Consider Bi₄Ti₃O₁₂, which has a gap of around 3.1 eV. It takes around 1.38 eV to lift an electron across the gap of Cs₂TiI₂Br₄. What is the gap of Ti₃S? It has none, as it is a metal. Ti₆Sn₅ is a metallic conductor, and has no gap.